The band gap in tantalum nickel sulfide (Ta2NiS5) amounts to 0.27 eV. Going from BaHf0.331Zr0.669S3 to Na6CdS4, the band gap rises from 1.88 eV to 2.92 eV. The band gap of Hg3S2Cl2 is about 2.56 eV.